Some typical values of the energy gap are 3.76 eV for Sn0.97Ni0.03O2, 0 eV for NbO, 1.28 eV for YMnO3, 3.61 eV for ScV0.4P0.6O4, 4.0 eV for RbIO3, 2.97 eV for NiWO4, 0 eV for Cd2Re2O7, 1.1 eV for LuMnO3, 1.7 eV for BaNbO2N and 3.1 eV for CsVO3.